Pb4SeBr6
Bandgap: 1.6 eV

CsSn2Br5
Bandgap: 3.3 eV

Re6S8Br2
Bandgap: 1.7 eV

cesium silver antimony bromide (Cs2AgSbBr6)
Bandgap: 1.64 eV

caesium cadmium bromide
Bandgap: 4.1 eV

Pb2.8SBr1.8I1.9
Bandgap: 2.29 eV

Hg3AsS4Br
Bandgap: 2.43 eV

Cs2SnCl2.68Br3.32
Bandgap: 3.55 eV

Ba1.812H2.618Br
Bandgap: 3.1 eV

strontium bromoiodide
Bandgap: 5.7 eV